Some typical values of the band gap are 1.3 eV for NaHfCuSe₃, 0.9 eV for FeSe₂, 2.47 eV for Li₂BaSiSe₄, 2.05 eV for GaSe, 1.8 eV for Se (hexagonal), 1.79 eV for In1.2Ga0.8HgSe4, 1.7 eV for AgCd₂GaSe₄, 2.49 eV for BaHgGeSe₄, 0.4 eV for Pb0.6Ge0.4Se and 1.02 eV for HfSe₃.